Values from experiment

compound, source, unit cell
NdGaO3 (Pna21), measured, "a = 5.5 Å, b = 5.44 Å, c = 7.71 Å, 11.53 Å³ per atom"